Table 6. Band gap of some solids
Material	Eg (eV)
BiSBr	1.88
GeS0.15Se0.85	1.21
MnS2	2.0
ZnCaOS	3.7
FeS	0.1
SrGeOS2	3.9